| Crystal | Gap (eV) |
|---|---|
| Cs2SnBr4.25Cl1.75 | 3.33 |
| CsGaS3 | 2.78 |
| CsAu(IO3)4 | 2.6 |
| CsMgCl3 | 8.5 |
| CsSn0.66Ge0.34Br3 | 1.9 |
| CsCdCeSe3 | 2.4 |